Cobalt digermanide (CoGe₂) is a metallic conductor, and has no bandgap. The bandgap of La₂Co₂Se₂O₃ is 1.4 eV. Cobalt iodate (Co(IO₃)₂) is characterized by a bandgap of about 3.7 eV. For cobalt(II) chloride (CoCl₂), E_g = 3.35 eV.